La2CaB10O19 is known to have a gap of about 8.3 eV. The gap of BaBiBS4 is about 2.34 eV. Al(FeB)2 is a metallic conductor, and has no gap. YB2Ru3 is a metallic conductor, and has no gap.